Some typical values of the energy gap are 3.27 eV for Cs2HgGe3S8, 0.2 eV for KHgSb, 2.01 eV for K2HgSnSe4 and 0 eV for CaHg.